Laboratory data

Experiment gives Fe1.06Te0.68Se0.32 (P4/nmm) a unit cell of a = 3.8 Å, c = 6.12 Å. Experiments find that MgH18I2O9 (P21/c, 200 K) has a unit cell of 11.4 Å³ per atom. Experiment gives Y2O3 (I213) a unit cell of a = 10.6 Å, 14.9 Å³ per atom. Experiment gives ZrH (P42/mmc, 290 K) a unit cell of c = 4.97 Å. Experiments find that Nb2CrB2 (P4/mbm, powder) has a unit cell of a = 5.92 Å, c = 3.24 Å. Experiment gives S (P212121) a unit cell of a = 7.58 Å, b = 11.44 Å, c = 21.15 Å, 25.5 Å³ per atom. Experiment gives FeCuO2 (R-3m) a unit cell of a = 3.03 Å, c = 17.09 Å, 11.3 Å³ per atom. Experiments find that Tm4CdIr (F-43m, powder) has a unit cell of a = 13.36 Å. Experiments find that Cd0.95Au1.05 (Pmma) has a unit cell of a = 4.77 Å, b = 3.15 Å, c = 4.86 Å. Experiments find that ThRh2 (P63/mmc) has a unit cell of a = 4.63 Å, c = 5.85 Å, 18.1 Å³ per atom. Experiments find that BaBiO3 (C2/m, powder) has a unit cell of b = 6.14 Å. Experiment gives SnS0.44Se1.56 (P-3m1, CdI2-type hexagonal) a unit cell of a = 3.79 Å. Experiment gives Ga2Te3 (F-43m, powder, cubic zinc blende with disordered cation vacancies) a unit cell of a = 5.9 Å. Experiments find that Mg7Si4H2O16 (Pmma) has a unit cell of a = 11.46 Å, b = 5.69 Å, c = 8.25 Å, 9.3 Å³ per atom. Experiments find that LaCuTeO (P4/nmm, 153 K) has a unit cell of c = 9.33 Å. Experiments find that Zn0.99Mo0.01O (P63mc, film) has a unit cell of a = 3.26 Å, c = 5.21 Å. Experiment gives Mn2PO4F (C2/c) a unit cell of 11.9 Å³ per atom. Experiments find that SrGdCoO4 (I4/mmm, 298 K) has a unit cell of a = 3.75 Å, c = 12.13 Å. Experiment gives Cu0.96Sb0.04 (Fm-3m) a unit cell of a = 3.64 Å. Experiment gives Ag3B5O9 (P212121, 293 K) a unit cell of a = 6.75 Å, b = 9.44 Å, c = 11.04 Å, 10.3 Å³ per atom. Experiment gives EuBi2ClO4 (P4/mmm) a unit cell of a = 3.88 Å, c = 8.93 Å, 16.8 Å³ per atom. Experiments find that Bi3BTeO9 (P63, 293 K) has a unit cell of a = 8.75 Å, c = 5.9 Å, 14.0 Å³ per atom. Experiments find that C4N4S3 (Pbcn, 293 K) has a unit cell of a = 3.9 Å, b = 16.88 Å, c = 10.91 Å. Experiment gives C6H4O2N2S3 (P21/c, 100 K) a unit cell of 12.9 Å³ per atom. Experiments find that UNiSn (F-43m) has a unit cell of a = 6.39 Å, 21.7 Å³ per atom. Experiment gives Na2ZnGe (Cmcm, 167 K) a unit cell of a = 9.19 Å, b = 7.42 Å, c = 5.5 Å, 23.4 Å³ per atom. Experiment gives NaB(CN)4 (Fd-3m) a unit cell of a = 11.68 Å. Experiment gives YSeF (P21/m) a unit cell of c = 13 Å. Experiment gives Ba5Gd8Zn4O21 (I4/m) a unit cell of a = 13.92 Å, c = 5.77 Å, 14.7 Å³ per atom. Experiment gives CaSiSnO5 (C2/c, 300 K) a unit cell of 12.1 Å³ per atom. Experiment gives C6H15O2N4Cl (P1, 293 K) a unit cell of 8.7 Å³ per atom. Experiment gives LiFeH4C2ClO6 (Pca21, 173 K) a unit cell of a = 11.45 Å, b = 11.44 Å, c = 10.14 Å, 11.1 Å³ per atom.